Table 9. Forbidden gap of some solids
Material	E_g (eV)
Sb0.4Bi0.6SeI	1.34
bismuth zirconate (Bi₂Zr₂O₇)	2.27
cesium nonachlorodibismuthate	3.28
GeSbBiTe₄	0.2
RhBi₂	0
Bi₁₂SnO₂₀	2.86